Experimental results

| formula | unit cell, lab-measured |
|---|---|
| ZnH6C4N3F (I-42d, 293 K) | a = 13.509 Å, c = 6.42 Å, 9.76 Å³ per atom |
| C7H8Cl2O4 (C2, 100 K) | 11.42 Å³ per atom |
| Hf0.2Zr0.8C0.87 (Fm-3m) | a = 4.689 Å |
| (NH4)3H(SO4)2 (C2/c, 3-layer polytype, 293 K) | a = 15.439 Å, b = 5.863 Å, c = 10.16 Å |
| Ag6Mo2ClO7F3 (P3m1) | a = 7.449 Å, c = 5.919 Å, 14.97 Å³ per atom |
| PbFe0.5Nb0.5O3 (Cm, 75 K) | a = 5.678 Å, b = 5.662 Å, c = 4.017 Å |
| ErRhPb (P-62m) | a = 7.679 Å |
| Tl2TiF6 (P-3m1, powder) | a = 5.961 Å, c = 4.856 Å |
| CsAuO (I4/mmm) | a = 10.16 Å, c = 6.17 Å, 26.54 Å³ per atom |
| Hg6Cl3O2 (Ia-3d) | a = 16.036 Å, 23.43 Å³ per atom |
| C5H6ON2S (P21/c, 10 K) | 9.91 Å³ per atom |
| Mo4P3 (Pnma) | a = 12.432 Å, b = 3.158 Å, c = 20.447 Å, 14.33 Å³ per atom |